Take the band gap of GeS0.79Se0.21 to be 1.49 eV. TlMo₆S₈ has no band gap: it is a metal.